Ca2BN2Cl
Band gap: 3.99 eV

Cs4MnSb2Cl12
Band gap: 2.98 eV

CeClO
Band gap: 3.05 eV

Cs2UCl6
Band gap: 3.17 eV